It takes about 0.7 eV to lift an electron across the band gap of RhSe3.

Sn2P2Se6 (Eg = 1.73 eV) is a semiconductor.

LiAlSe2 is known to have a band gap of 3.6 eV.

LaBiSSeO has a 0.5 eV band gap.